Experimental results

In the laboratory, Cs3Cu2I5 (Pnma) shows a unit cell of a = 10.147 Å, b = 11.675 Å, c = 14.386 Å, 42.61 Å³ per atom. According to lab measurements, Sm0.65Sr0.35MnO3 (P2/c, ceramic, monoclinically distorted perovskite, 300 K) has a unit cell of a = 5.438 Å, b = 5.449 Å, c = 7.677 Å. In the laboratory, La2W2O9 (P-1, 293 K) shows a unit cell of 13.37 Å³ per atom. In the laboratory, TlCu2P2O7 (Pbca) shows a unit cell of a = 8.694 Å, b = 9.248 Å, c = 16.649 Å, 13.94 Å³ per atom. In the laboratory, Pb7ClF6 (P-6) shows a unit cell of a = 10.267 Å, c = 3.984 Å, 12.99 Å³ per atom. According to lab measurements, PbSeO4 (P21/c) has a unit cell of b = 7.407 Å. According to lab measurements, TmTiSi (P4/nmm, powder) has a unit cell of c = 7.446 Å. According to lab measurements, KTi3Si2P6O25 (P-31c) has a unit cell of a = 8.265 Å, c = 17.038 Å, 13.62 Å³ per atom. According to lab measurements, PrInAu (P-62m) has a unit cell of a = 7.7 Å, c = 4.195 Å, 23.93 Å³ per atom. According to lab measurements, Hg2GeO4 (Fddd) has a unit cell of a = 6.603 Å, b = 10.596 Å, c = 11.485 Å. In the laboratory, LaAlO3 (Pm-3m) shows a unit cell of a = 3.816 Å, 11.11 Å³ per atom. According to lab measurements, ZnH9C4NO6 (Pnma, 296 K) has a unit cell of a = 8.413 Å, b = 11.727 Å, c = 8.108 Å, 9.52 Å³ per atom. In the laboratory, Hf0.943Zr0.057N0.97O0.01 (Fm-3m) shows a unit cell of a = 4.516 Å. In the laboratory, RbDy2CuS4 (Cmcm, 293 K) shows a unit cell of b = 13.621 Å. In the laboratory, V3Pb5ClO12 (P63/m) shows a unit cell of a = 10.299 Å, c = 7.308 Å, 15.98 Å³ per atom. In the laboratory, SrPrCuS3 (Pnma, powder) shows a unit cell of a = 11.117 Å, b = 4.095 Å, c = 11.507 Å. In the laboratory, Zn0.99Co0.01O (P63mc, doped, wurtzite) shows a unit cell of a = 3.251 Å, c = 5.207 Å. According to lab measurements, AmI3O9 (P21/c, 203 K) has a unit cell of 15.39 Å³ per atom. In the laboratory, Bi0.98Lu0.02FeO3 (R3c) shows a unit cell of a = 5.578 Å, c = 13.869 Å. According to lab measurements, K0.5Na0.5NbO3 (Amm2, ceramic, orthorhombic perovskite, 300 K) has a unit cell of a = 3.945 Å, b = 5.641 Å, c = 5.674 Å. According to lab measurements, Sr0.066Bi2Se2.8S0.2 (R-3m, 295 K) has a unit cell of a = 4.138 Å, c = 28.541 Å. According to lab measurements, CsTiP2O7 (P21/c, 153 K) has a unit cell of 14.48 Å³ per atom. In the laboratory, Ba0.42Ni4Sb8.2Sn3.8 (Im-3) shows a unit cell of a = 9.142 Å. In the laboratory, Mg3Si2H4O9 (P31m) shows a unit cell of a = 5.338 Å, c = 7.257 Å, 9.95 Å³ per atom.